compound & method & unit cell \\
\hline
CsPb2Cl0.93Br4.07 (I4/mcm) & experiment & a = 8.42 Å, c = 15.18 Å \\
V7O13 (P-1) & experiment & 9.9 Å³ per atom \\
AgH3C4IN (P-1, 110 K) & experiment & a = 4.59 Å, b = 7.82 Å, c = 9.32 Å \\
Zn0.9957Al0.0043Se (F-43m, nanostructure) & experiment & a = 5.66 Å \\
ErSF (P4/nmm) & experiment & a = 3.75 Å, c = 6.81 Å, 15.9 Å³ per atom \\
SmBi2ClO4 (P4/mmm) & experiment & a = 3.89 Å, c = 8.95 Å, 16.9 Å³ per atom \\
Mg0.81Ni0.19O (Fm-3m, rock salt solid solution) & experiment & a = 4.21 Å \\
IrP3 (Im-3) & experiment & a = 8.02 Å \\
HoGa1.12Si0.88 (I41/amd, 120 K) & experiment & a = 4.07 Å \\
MnFe2Si (Fm-3m, polycrystal, 295 K) & experiment & a = 5.67 Å \\
Fe1.4Ni0.6P2S6 (C2/m) & experiment & a = 5.85 Å, b = 10.15 Å, c = 6.66 Å \\
Zn0.971Al0.029O (P63mc, doped, hexagonal wurtzite) & experiment & a = 3.25 Å, c = 5.21 Å \\
C10H26I6N2Pb (P21/c, 173 K) & experiment & 13.9 Å³ per atom \\
C6H12O5N2 (C2/c, 294 K) & experiment & 8.9 Å³ per atom \\
BaLaCuTe3 (Pnma) & experiment & a = 11.79 Å, b = 4.51 Å, c = 14.71 Å, 32.6 Å³ per atom \\
PbBi1.6Sb0.4Te4 (R-3m) & experiment & a = 4.42 Å, c = 41.73 Å \\